Take the band gap of BiNiO3 to be about 1.1 eV. Mn(BiTe2)2 is a narrow-gap material with a band gap of 0.17 eV. What is the band gap of TbV2BiO8? It is 2.62 eV. Mg3Sb1.1Bi0.9 is a narrow-gap material. Its band gap is 0.24 eV. PbBi2Te4 is known to have a band gap of approximately 0.2 eV. The band gap of CuBi2O4 is about 1.75 eV.